Band gap
- Mn2AlB2: 0 eV
- MnCdTe2: 2.1 eV
- BiMn2O5: 1.2 eV
- Mn: 0 eV
- Mn3AlN: 0 eV
- UMn2: 0 eV
- MnSi: 0 eV
- Cu2.05Mn0.98Sn0.99Se4: 1.21 eV
- Li3SrMnN3: 1.11 eV
- Mn3Pt: 0 eV